GdPt₃Si has a band gap of 0 eV. It is a metal. For GaPt, the band gap is zero. SrPt₂Bi₂ is a metallic conductor, and has no band gap. PtSb₂ is a narrow-gap material. Its band gap is 0.1 eV. What is the band gap of Ba₂Pt₉B₆? It has none, as it is a metal. UPt₅ is a metal, with no band gap.